YIr2Si2
Bandgap: 0 eV

YSi
Bandgap: 0 eV

Ir3Y
Bandgap: 0 eV

YAl3(BO3)4
Bandgap: 7.5 eV

Bi0.5Y0.5VO4
Bandgap: 2.7 eV

YFe2SiC
Bandgap: 0 eV